Table 8. Energy gap of some solids
Material	$E_g$ (eV)
DyOBr	5.41
BaMoO₄	4.43